How wide is the bandgap in PbCrO4? It's 2.3 eV.

The bandgap of CrB2 is 0 eV, as it is metallic.